Experimental results

compound	Vickers hardness (measured) [GPa]
Ti3Au (Pm-3n, polycrystal, load 2.94 N)	7.81
FeAs2 (Pnnm, load 0.98 N)	8.42
BN (F-43m)	49
Au5Sn (R32, load 0.49 N)	1.33
MnWO4 (P2/c, (001) face, load 0.98 N)	3.64
VSb2O5 (C2/c, load 0.49 N)	2.28
Si3N4 (Fd-3m)	35
NdTaO4 (C2/c)	6.29
Gd2.985Nd0.015Sc1.994Cr0.006Ga3O12 (Ia-3d)	12.3
ZrSiO4 (I41/amd, polycrystal, 97.4% dense)	17
Sc2Ir6B (Fm-3m, polycrystal)	9.27
Cu0.952Pt0.990Rh0.012Pb0.004As1.068S1.974 (Cmc21)	1.66
Nb0.958Mo0.042 (Im-3m, load 9.81 N, 300 K)	1.33
B4C (R-3m, polycrystal, 99% dense, load 9.8 N)	28.5
TiN (Fm-3m)	17.6
TiB2 (P6/mmm, load 0.29 N)	33
Al (Fm-3m)	0.164
Tl8.8Pb0.4Gd0.8Te6 (I4/m, load 0.2 N)	1.15
Ni3S2 (R32, load 0.98 N)	2.49
Y3Al5O12 (Ia-3d)	17
UB2 (P6/mmm)	14.8
YRh3B0.75C0.25 (Pm-3m)	6.4
Bi1.37Sb0.55Pt (Pa-3, load 0.245 N)	5.09
LaGaO3 (Pnma)	8